Some typical values of the bandgap are 2.6 eV for MnZn(GeN2)2, 3.26 eV for Zn3GaInS6, 0 eV for Ce2Zn17, 0.93 eV for Zn3As2, 2.09 eV for ZnV2O6 and 0 eV for LaZn.